Table 4. Energy gap of some solids
Material	E_g (eV)
LaMnPO	1.0
CrPS4 (C2)	2.0
B6P	3.3
GaP0.8As0.2	2.2
Al0.25Ga0.25In0.5P	2.25
WP	0
CdSiP2	2.2
LiCoPO4	4.6
Zn3P2	1.5
MnP4 (C2/c)	0.28